With a band gap of 4.05 eV, Mg(SbO3)2 is a wide-gap material. La2CuSbS5 has a 2.06 eV band gap.